Ga0.5In0.5As
Band gap: 0.72 eV

AsP
Band gap: 0.23 eV

Rb7NbAs4
Band gap: 1.8 eV

ScAs
Band gap: 0 eV

GeAs2
Band gap: 1.06 eV

CoAs2
Band gap: 0.35 eV

RbEr2AsS7
Band gap: 2.42 eV

EuCuAs
Band gap: 0 eV

In0.93Ga0.07As
Band gap: 0.48 eV

As
Band gap: 0.3 eV